CH6BF4N3
Forbidden gap: 6.42 eV

NbN
Forbidden gap: 0 eV

Ca3N2
Forbidden gap: 1.55 eV

Ca6As1.01Sb0.99N2
Forbidden gap: 1.5 eV

Zn2PN3
Forbidden gap: 3.7 eV

Zn2NCl
Forbidden gap: 3.21 eV